U₃Si₂ is a metal, with no bandgap.

YFe₂SiC is a metal (E_g = 0 eV).

Li₂In₂SiS₆ is known to have a bandgap of around 3.61 eV.

The bandgap of ZrSi₂ is 0 eV, as it is metallic.

YPd₂Si₂ is a metal, with no bandgap.

The bandgap of ScSi is 0 eV, as it is metallic.

Another example is Si₃N₄, with a bandgap of approximately 5.05 eV.

With a bandgap of 8.8 eV, MgSiO₃ is an insulator.

It takes approximately 0.4 eV to lift an electron across the bandgap of CrSiTe₃.

Cu₂SrSiS₄ is a wide-gap material. Its bandgap is around 3.04 eV.